Bandgap
- La4Se3O4: 1.89 eV
- Ca0.95Mn0.05MoO4: 3.76 eV
- Nb0.78Ta0.22CuO3: 1.97 eV
- Cd0.5Ca0.5O: 2.83 eV